The band gap is 2.61 eV for Na₃BiO₄, 4.57 eV for Na₂MoO₄, 3.1 eV for Cs₂NaScI₆, 2.4 eV for NaInSnS₄, 3.0 eV for Na₆ZnSe₄ and 4.0 eV for NaTaO₃.